| Crystal | E_g (eV) |
|---|---|
| Hg3AsSe4I | 2.13 |
| HgBr2 | 3.6 |
| RbHg | 0 |
| In1.2Ga0.8HgSe4 | 1.79 |
| SrHgSnS4 | 2.72 |
| HgGa2Se4 | 1.95 |